Values from experiment

Ho2HgO4 (C2/m) was studied experimentally, and its unit cell equals 14.80 Å³ per atom.
Mo0.954Re0.046 (Im-3m) was studied experimentally, and its unit cell equals a = 3.144 Å.
YH2 (Fm-3m, 295 K) was studied experimentally, and its unit cell equals a = 5.201 Å.
As measured, Ba0.73Eu0.27Ge3Pt (I4mm, 293 K) is found to have a unit cell of a = 4.543 Å, c = 10.176 Å.